Band gap
- Cd0.245Hg0.755Te: 0.14 eV
- K2Au4CdS4: 2.79 eV
- Sr2CdTeO6: 3.8 eV
- CsCdYSe3: 2.54 eV